For Mn3Ge, the band gap is zero. GeSnS3's band gap is 2.23 eV. What is the band gap of RuGe? It is about 0.15 eV. Cd12Ge17B8O58 has a band gap of approximately 4.27 eV. Cu2GeS1.8Se1.2 and Cs2HgGe3S8 have band gaps of 1.43 and 3.27 eV, respectively. The conduction band of Li2CdGeSe4 lies approximately 2.5 eV above its valence band. Going from Gd2FeSbO7 to GdBi2ClO4, the band gap rises from 2.15 eV to 2.34 eV. Gd2MoO6 is known to have a band gap of around 3.28 eV.